The valence and conduction bands of lanthanum niobate (LaNbO4) are separated by 4.35 eV.

Nb3In is a metal (E_g = 0 eV).

Iron(II) niobate exhibits an energy gap of about 2.08 eV.

The conduction band of yttrium orthoniobate lies approximately 4.4 eV above its valence band.

Nb2Ru3 is metallic, so its energy gap is 0 eV.

Pb3Nb2O8 is a semiconductor. Its energy gap is 2.72 eV.

Another example is lithium triniobate (LiNb3O8), with an energy gap of 3.71 eV.

Niobium disulfide has an energy gap of 0 eV. It is a metal.

Niobium(IV) carbide is a metal (E_g = 0 eV).

Another example is K7NbAs4, with an energy gap of approximately 1.8 eV.